NiS2
Energy gap: 0.27 eV

BaScCuS3
Energy gap: 2.06 eV

Mo6I2S6
Energy gap: 0 eV

LaSO
Energy gap: 2.56 eV

LaS
Energy gap: 0 eV

S
Energy gap: 2.6 eV

Cu2SrSiS4
Energy gap: 3.04 eV

Ba8Sn4S15
Energy gap: 2.31 eV

C14H8S2
Energy gap: 3.25 eV

SrTb2S4
Energy gap: 2.88 eV